NaHfCuS3 exhibits a bandgap of approximately 1.5 eV.

Hf has a bandgap of 0 eV. It is a metal.

For HfZn2, the bandgap is zero.

For SmHfO2N, the bandgap is approximately 2.85 eV.

CuGe2Hf is a metal, with no bandgap.

HfRh is metallic, so its bandgap is 0 eV.